It takes approximately 1.52 eV to lift an electron across the band gap of Cs2SnI3.18Br2.82.

With a band gap of about 2.5 eV, CsAu is a semiconductor.

Cs3Sb has a 1.6 eV band gap.

The band gap in Cs2SnI5.28Cl0.72 amounts to 1.38 eV.

Another example is CsHgSbSe3, with a band gap of 1.65 eV.

For CsInSn2Se6, E_g = 1.78 eV.